Consider Bi3SbO7, which has a band gap of around 2.71 eV.

Eu(MgBi)2 has a band gap of 0.3 eV.

Bi2Te1.584S1.416 is a narrow-gap material with a band gap of about 0.2 eV.

LaBi2ClO4 is known to have a band gap of around 2.79 eV.

Cs3Bi2Br4.48Cl4.52 is a semiconductor with a band gap of 2.78 eV.

How wide is the band gap in Ca4Bi6O13? It's 2.82 eV.